compound	unit cell (measured)
V2O5 (P21/m, powder, beta, monoclinic high-pressure polymorph)	a = 7.114 Å
CeCu2.2Si1.144Ge0.856 (I4/mmm, 1.6 K)	a = 4.091 Å, c = 9.908 Å